| formula | Grüneisen parameter, experimental |
|---|---|
| Al (Fm-3m, 298 K) | 2.22 |
| FeAs (Pnma, 295 K) | 2.27 |
| Ag (Fm-3m, 298 K) | 2.34 |